Measured properties

Eu (Im-3m) was studied experimentally, and its shear modulus equals 7.9 GPa. As measured, InSb (F-43m) is found to have a shear modulus of 22.1 GPa. As measured, Ni4Sb8.2Sn3.8 (Im-3, 99% dense, 295 K) is found to have a shear modulus of 39.44 GPa. As measured, CuCdInSe3 (F-43m, 295 K) is found to have a shear modulus of 19.4 GPa.